Band gap
- AgYSiS₄: 3.18 eV
- Y₂Co₁₇: 0 eV
- Bi0.5Y0.5VO4: 2.7 eV
- YCuOSe: 2.58 eV